[experimental] Zn2PdAu (Pm-3m): unit cell = a = 3.093 Å
[experimental] K2PdCl6 (Fm-3m): unit cell = a = 9.74 Å, 25.67 Å³ per atom
[experimental] MgH2Se2O8 (P21/c): unit cell = 12.22 Å³ per atom
[experimental] MgTl (Pm-3m): unit cell = a = 3.628 Å, 23.88 Å³ per atom
[experimental] LiO2 (Pnnm): unit cell = a = 3.992 Å, b = 4.877 Å, c = 2.961 Å, 9.61 Å³ per atom
[experimental] TiSe2O6 (P21/c): unit cell = 13.75 Å³ per atom
[experimental] NaAlI4 (Pnma): unit cell = a = 15.051 Å, b = 8.13 Å, c = 8.098 Å, 41.29 Å³ per atom
[experimental] C8H12N8O5 (P-1, 298 K): unit cell = a = 8.213 Å, b = 8.397 Å, c = 9.807 Å
[experimental] Nd3Cu4P4O2 (I4/mmm): unit cell = a = 3.964 Å, c = 26.551 Å
[experimental] TiO2 (I41/amd, nanostructure): unit cell = a = 3.794 Å, c = 9.542 Å
[experimental] C9H6NO2 (P-1, 295 K): unit cell = 10.91 Å³ per atom
[experimental] RbRuF6 (R-3, powder): unit cell = a = 7.59 Å
[experimental] Ca3InAs3 (Pnma, orthorhombic Ca3InP3 (Ca3AlAs3) type, Pnma setting, 200 K): unit cell = a = 12.296 Å, b = 4.255 Å, c = 13.735 Å
[experimental] Y0.75Eu0.25Pd3S4 (Pm-3n, cubic NaPt3O4 type, 300 K): unit cell = a = 6.655 Å
[experimental] C10H18Br2N4S2Sn (P-1, 293 K): unit cell = a = 8.641 Å, b = 7.236 Å, c = 7.337 Å
[experimental] Pb(OCN)2 (Pnma, powder, 298 K): unit cell = b = 3.982 Å